Table 6. Band gap of some solids
Material	Eg (eV)
Na₈Mn₂(Ge₂Se₆)₂	1.95
MnP	0
MnC₂(SN)₂	4.2
BiMn₂O₅	1.2
Zn0.12Mn0.88Ga2Se4	2.65
Mn₂V₂O₇	1.75